LiInSe2
Energy gap: 2.86 eV

LiC12
Energy gap: 0 eV

Li0.031Ni0.969O
Energy gap: 3.84 eV

LiMo6S8
Energy gap: 0 eV

CsLiMoO4
Energy gap: 4.2 eV

LiVCuO4
Energy gap: 2.15 eV